## ZnSe (F-43m, 9 K): Hydrostatic deformation potential a = dE/dlnV of the near-band-gap exciton transitions of ZnSe at 9 K, from pressures up to 80 kbar (negative: the gap widens as the volume is compressed)
Lab-measured results
value: -4.37 eV

## NaCl (Fm-3m): Migration energy (hop barrier) of a Na vacancy in NaCl, from the extrinsic conductivity slope at 553-680 C
Lab-measured results
value: 0.75 eV

## WS2 (P-6m2, film, 1 layer): Direct optical gap (photoluminescence peak) of monolayer WS2 on SiO2/Si at a hydrostatic pressure of 4.0 GPa, up from about 1.95 eV at ambient pressure
Lab-measured results
value: 2.08 eV

## NiO (R-3m, film): Optical band gap of N-doped NiO grown at room temperature, down from 3.53 eV undoped; surface N is 2.52% by XPS, against 2.17% adsorbed on the undoped film
Lab-measured results
value: 3.5 eV

## BaZrO3 (Pm-3m, film): Effective activation energy of in-plane proton conduction in relaxed 20% Y-doped BaZrO3 (001) films, the zero-strain reference of a biaxial strain series from -0.3% to +0.7% (tensile positive)
Lab-measured results
value: 0.44 eV

## SiC (R3m, 15-layer polytype): Lowest indirect exciton gap of wurtzite 2H-SiC (P63mc), against 2.986 eV for rhombohedral 15R-SiC (R3m) in the same table: going from 15R to wurtzite widens the gap by 0.344 eV. The value is the 2H gap itself, not the difference
Lab-measured results
value: 3.33 eV

## TiO2 (P42/mnm, powder): Centre of the broad sub-gap absorption band that appears in rutile when 5% of Ti is replaced by Rh, assigned to a transition from the O 2p valence band to the partly filled Rh4+ 4d t2g level
Lab-measured results
value: 1 eV

## W (Im-3m, 2600 K): Migration enthalpy (barrier for one jump) of a single W vacancy in bcc tungsten at 2600 K, ±0.05 eV
Lab-measured results
value: 2.02 eV